For LaTaO2N, $E_g$ = 1.9 eV.

Zinc orthotitanate exhibits a gap of approximately 3.44 eV.